It takes approximately 3.33 eV to lift an electron across the band gap of Cs2SnBr4.25Cl1.75. Sn2SbSe2I3 and BaZr0.8Sn0.2O3 have band gaps of 1.22 and 4.5 eV, respectively. What is the band gap of NpSn3? It has none, as it is a metal. NaSn0.5Fe0.5S2's band gap is about 1.5 eV. It takes 1.65 eV to lift an electron across the band gap of Cu2MgSn3S8.